Ca₁₂Al₁₄O₃₃
Band gap: 7.0 eV

LiCaAlF₆
Band gap: 12.65 eV

CaMnBi₂
Band gap: 0 eV

Ca6Sb0.94Bi1.06N2
Band gap: 1.1 eV

CaB₆
Band gap: 1.0 eV

Ca₂Sn
Band gap: 0.9 eV